Ni3Mn
Band gap: 0 eV

nickel thiogallate (NiGa2S4)
Band gap: 1.5 eV

LaNiSi
Band gap: 0 eV

copper nickel tin selenide (Cu2NiSnSe4)
Band gap: 1.1 eV

nickel orthotellurate
Band gap: 2.6 eV

YbNi2
Band gap: 0 eV

nickel chloride
Band gap: 4.7 eV

LaNiAl
Band gap: 0 eV

ErNi0.96Sb
Band gap: 0.1 eV

potassium trifluoronickelate (KNiF3)
Band gap: 6.2 eV